The accepted value for the band gap of Cu2ZnSn0.8Si0.2Se4 is 1.3 eV. Consider K2Cu2Sn2Se6, which has a band gap of around 1.04 eV.